Experimental results

As measured, CaFe(SiO3)2 (C2/c, 293 K) is found to have an elastic constant C23 of 86 GPa.
As measured, LiAl(SiO3)2 (C2/c) is found to have an elastic constant C23 of 91.6 GPa.
As measured, NdScO3 (Pnma) is found to have an elastic constant C23 of 129.7 GPa.
As measured, NaAl(SiO3)2 (C2/c) is found to have an elastic constant C23 of 82 GPa.
Mn2SiO4 (Pnma, 295 K) was studied experimentally, and its elastic constant C23 equals 91.8 GPa.
C6H6 (Pbca, 250 K) was studied experimentally, and its elastic constant C23 equals 3.52 GPa.
Ca0.9988Sr0.0012CO3 (Pnma) was studied experimentally, and its elastic constant C23 equals 60.1 GPa.
Bi(BO2)3 (C2, 293 K) was studied experimentally, and its elastic constant C23 equals 13.4 GPa.
As measured, Al2SiO5 (Pnnm) is found to have an elastic constant C23 of 97.7 GPa.
Gd2SiO5 (P21/c) was studied experimentally, and its elastic constant C23 equals 102 GPa.